The accepted value for the bandgap of thallic oxide is 1.4 eV. Tl5Te3 has a bandgap of 0 eV. It is a metal. The bandgap in Tl2Sn(AsS3)2 amounts to 1.68 eV. With a bandgap of 0.84 eV, CdTl2Se4 is a semiconductor.